What is the band gap of Cs3BAs2? It is around 1.8 eV.

Magnesium heptaboride (MgB7) has a band gap of approximately 1.9 eV.

The band gap of CeIr3B2 is 0 eV, as it is metallic.

NbRuB has a band gap of 0 eV. It is a metal.

For B2LaRh3, the band gap is zero.

MgAlB4 is a metal (E_g = 0 eV).

Molybdenum nickel boride (Mo2NiB2) is a metal (E_g = 0 eV).

Holmium dodecaboride (HoB12) is a metallic conductor, and has no band gap.

For YB2C2, the band gap is zero.

Ytterbium hexaboride exhibits a band gap of 0.3 eV.